## CaIrO3 (Cmcm, at 10 K, by resonant x-ray diffraction and symmetry, on a single crystal)
Measured results
direction of the moments: along the 7.3 Å axis

## Tb2CoGa8 (P4/mmm, of the Tb moments, down to 1.8 K, by magnetic susceptibility, on a single crystal, for Tb)
Measured results
direction of the moments: along c